Hf
Band gap: 0 eV

HfSi₂
Band gap: 0 eV

Hf₃Co(CuS₄)₂
Band gap: 0.22 eV

HfNiSn
Band gap: 0.49 eV

HfNb
Band gap: 0 eV

Rb₂Hg₆S₇
Band gap: 1.55 eV